DyV2BiO8
Bandgap: 2.66 eV

YTiO3
Bandgap: 1.0 eV

Ce4Se3O4
Bandgap: 1.69 eV

yttrium iron garnet
Bandgap: 2.8 eV

rubidium lanthanum tantalate (RbLaTa2O7)
Bandgap: 3.88 eV

indium hydroxide (In(OH)3)
Bandgap: 5.15 eV

dysprosia
Bandgap: 5.0 eV

Cd(SbO3)2
Bandgap: 3.48 eV

Lu2O2Bi
Bandgap: 0 eV

Ba0.6Sr0.4TiO3
Bandgap: 3.1 eV